How wide is the band gap in lutetium sulfide? It's 3.18 eV. The conduction band of Li2NiSn3S8 lies around 1.35 eV above its valence band. The valence and conduction bands of lithium tungstate (Li2WO4) are separated by about 4.1 eV. Li2In2SiS6 is a wide-gap material with a band gap of around 3.61 eV. Li2BaSnSe4 is a semiconductor. Its band gap is about 2.18 eV. Cu3LiSn2O6 is a semiconductor with a band gap of 2.2 eV. For LiLaSiS4, the band gap is 3.71 eV. Lithium chloride is an insulator whose band gap is approximately 9.4 eV. The valence and conduction bands of LTB are separated by about 10.1 eV. What is the band gap of LiNb0.55Ta0.45O3? It is around 3.97 eV.